For CsFe2As2, the bandgap is zero. Take the bandgap of As2O3 to be 4.0 eV.